Ge30P16Te8
Band gap: 0.62 eV

silver thiophosphate
Band gap: 2.43 eV

V3PN
Band gap: 0 eV

Tl3Bi3(PS4)4
Band gap: 1.88 eV

yttrium phosphate (YPO4)
Band gap: 8.1 eV

CrAg(PS3)2
Band gap: 1.32 eV